Values from experiment

formula, source, value [°C]
"BaTiO3 (R3m, powder): Temperature at which rhombohedral ferroelectric order gives way to orthorhombic on heating, in undoped BaTiO3 (reference of the Sn series)", lab-measured, -64